| Material | Band gap (eV) |
|---|---|
| CuIn5S8 | 1.3 |
| PrAg2In | 0 |
| calcium indium sulfide | 1.98 |
| CuIn2Se3.5 | 1.22 |